The gap in gallium(III) telluride amounts to 1.1 eV. Manganese gallium selenide (MnGa₂Se₄) is a semiconductor whose gap is around 2.5 eV. The gap of AgGa0.5In0.5Se2 is 1.4 eV. What is the gap of Ga0.8In1.2Se3? It is 2.19 eV. What is the gap of triiron aluminide (Fe₃Al)? It has none, as it is a metal. Gadolinium orthoferrite (GdFeO₃)'s gap is about 2.21 eV.